Band gap
- tin sesquisulfide: 1.1 eV
- NaSn0.5Fe0.5S2: 1.5 eV
- Cu₃TbS₃: 1.62 eV
- CuSm₃GeS₇: 2.29 eV
- Cu₃AsS₄: 1.24 eV
- SrCuSF: 3.1 eV